Another example is K2Cu2GeS4, with a band gap of approximately 2.3 eV. Cu2PbO2 is a semiconductor with a band gap of about 1.7 eV.